| Material | E_g (eV) |
|---|---|
| BaSr₂Sc₂Cu₂S₂O₅ | 3.21 |
| ZnSnO₃ | 3.5 |
| LaPO₄ | 8.7 |
| Pb₂VO₂(SeO₃)₂Cl | 2.41 |